Table 4. Band gap of some solids
Material	E_g (eV)
C22H22N2O2S2	2.73
Y2C2Br2	0
C24H66N6O3Bi3I17	1.59
C8H22N2O20	4.01